LaNiO₃ has a band gap of 0 eV. It is a metal.

Another example is Ti0.995Cu0.005O2, with a band gap of around 3.17 eV.

Samarium cuprate possesses a band gap of around 1.2 eV.

The band gap is 4.85 eV in sodium bromate, against 3.15 eV in cadmium orthogermanate.

$E_g$(dicalcium cuprate (Ca₂CuO₃)) = 1.7 eV.